Band-gap energy
- Rb4CuSb2Cl12: 0.9 eV
- CoCl2: 3.35 eV
- PbClF: 5.2 eV
- C16H24Cl4CuN2: 2.53 eV
- KZn2BO3Cl2: 6.39 eV
- Cs2SnCl2.97Br3.03: 3.59 eV
- YCo9Si4: 0 eV
- CeCo12B6: 0 eV
- BiCoO3: 1.7 eV
- CoGeTe: 0.6 eV